Table 2. Energy gap of some solids
Material	Eg (eV)
AgGaGeS₄	2.8
GaSe0.32Te0.68	1.77
Ga₂SeTe₂	1.27
CuGa0.3Al0.7O2	2.1
Cu0.65Ga0.615Ge0.375S2	2.36
Bi₂Ga₄O₉	2.75